Band gap
- BBO (BaB₂O₄): 6.2 eV
- BGSe: 2.64 eV
- Ba3Sn0.87Bi2.13Se8: 0.79 eV
- Ba₃Sc₂Cu₂S₂O₅: 3.27 eV